| Material | Band gap (eV) |
|---|---|
| rubidium hydride | 4.91 |
| C20H6F12N2S2 | 2.91 |